Table 9. Bandgap of some solids
Material	Eg (eV)
BaZrN2	1.97
Ba2Mo15Se19	0
Ag2BaSnS4	1.88
BaCu13	0